Reported measurements

composition & method & ordered moment [μB] \\
\hline
CoPd3 (Fm-3m, for Pd) & experiment & 0.45 \\
La2NiO4 (P42/ncm, roughly, for Ni) & experiment & 1.7 \\
YbIr3Si7 (R-3c, powder, rhombohedral, for Yb, 1.5 K) & experiment & 1.51 \\
DyRhIn5 (P4/mmm, for Dy) & experiment & 8.1 \\